La5Cu6O4S7
Band-gap energy: 2.0 eV

cerium sesquisulfide (Ce2S3)
Band-gap energy: 2.0 eV

Sr2SiS4
Band-gap energy: 4.35 eV

trieuropium tetrasulfide (Eu3S4)
Band-gap energy: 1.7 eV

LiLa3GeS7
Band-gap energy: 3.02 eV

Zn2In2S5
Band-gap energy: 2.62 eV

Er2Ti2S2O5
Band-gap energy: 1.94 eV

Ba2AlSbS5
Band-gap energy: 2.57 eV

Y4GaSbS9
Band-gap energy: 2.06 eV

AgCdAsS3
Band-gap energy: 2.2 eV